Values from experiment

Experiments find that H10C2N2O5 (P21212) has a unit cell of a = 8.027 Å, b = 10.298 Å, c = 3.816 Å, 8.30 Å³ per atom.

Experiments find that AgSbS2 (Fm-3m) has a unit cell of a = 5.657 Å.

Experiments find that AgC5O3N3H6 (P1, 173 K) has a unit cell of 10.51 Å³ per atom.

Experiments find that H6C6S5 (P21/c, 293 K) has a unit cell of 13.61 Å³ per atom.

Experiment gives Li6Be3B4O12 (P-1, 293 K) a unit cell of 8.62 Å³ per atom.

Experiment gives LiCoO2 (R-3m, powder, O3 layered alpha-NaFeO2 type, hexagonal setting, 295 K) a unit cell of a = 2.817 Å, c = 14.065 Å.

Experiment gives PrFe4As12 (Im-3, filled skutterudite, LaFe4P12 type) a unit cell of a = 8.31 Å.

Experiment gives TbDyHoNi3 (Pnma, 295 K) a unit cell of a = 7.029 Å, b = 4.171 Å, c = 5.439 Å.

Experiments find that C32H28N4NiO8 (P-1, 296 K) has a unit cell of 10.26 Å³ per atom.

Experiments find that RuC4O4 (P21/c) has a unit cell of 16.04 Å³ per atom.

Experiments find that NaAlSi2O6 (C2/c, 175 K) has a unit cell of 10.03 Å³ per atom.

Experiments find that Ce7O12 (R-3) has a unit cell of a = 10.34 Å, c = 9.629 Å, 15.64 Å³ per atom.